| Material | Forbidden gap (eV) |
|---|---|
| lithium metaborate | 7.56 |
| Li4WO5 | 4.0 |